MnSi is a metallic conductor, and has no band gap. CeAu2Si2 is a metallic conductor, and has no band gap. For CeCu2Si2, the band gap is zero. CeCo2Si2 is metallic, so its band gap is 0 eV. Sr3MgSi2O8's band gap is 5.96 eV. IrSiY is metallic, so its band gap is 0 eV.